For LiMo6S8, the band gap is zero. Cu2ZnSnS0.92Se3.08 has a band gap of 1.19 eV. Eg(CuPb13Sb7S24) = 1.44 eV. With a band gap of 2.88 eV, Y3GaS6 is a semiconductor.